Ga2.5As1.5Se1.5 has a wider bandgap (1.6 eV) than FeAs2 (0.2 eV).

The bandgap of SrPtAs is 0 eV, as it is metallic.

NaAsSe2 is characterized by a bandgap of 1.87 eV.